CeZn3P3
Energy gap: 0.37 eV

ScV0.3P0.7O4
Energy gap: 3.94 eV

TaP
Energy gap: 0 eV

MgTi2(PO5)2
Energy gap: 3.37 eV